Experimental results

| composition | unit cell, experimental |
|---|---|
| TbInAu2 (Fm-3m) | a = 6.91 Å |
| CuInS2 (I-42d, powder) | a = 5.53 Å, c = 11.15 Å |
| BaRh2Ge4S6 (Pbca, powder) | a = 5.95 Å, b = 5.89 Å, c = 29.18 Å |
| C10H2F4O2S (P-1, 120 K) | 11.9 Å³ per atom |
| La2MgPtO6 (P21/c) | a = 5.59 Å, b = 5.63 Å |
| RbGa3 (I-4m2) | a = 6.32 Å |
| C10H11BrO2 (P21, 100 K) | 9.8 Å³ per atom |
| Ca2SiB5H5O14 (P21/c) | 9.2 Å³ per atom |
| C22H12S4 (P-1, 93.2 K) | a = 5.93 Å, b = 7.85 Å, c = 18.07 Å |
| K3Cr4PO16 (Cc) | 16.5 Å³ per atom |
| FeCO3 (R-3c, powder, calcite structure, hexagonal setting) | a = 4.69 Å, c = 15.37 Å |
| NaZnSb (P4/nmm, tetragonal PbClF (Cu2Sb) type, 173 K) | a = 4.42 Å, c = 7.48 Å |
| ZnSe (F-43m) | a = 5.67 Å, 22.8 Å³ per atom |
| LiBr (Fm-3m, film, 298 K) | a = 5.52 Å |
| C8H16Au2N8NiO8 (P-1, 293 K) | 12.4 Å³ per atom |
| C6H13O7N3 (P-1, 273 K) | 9.0 Å³ per atom |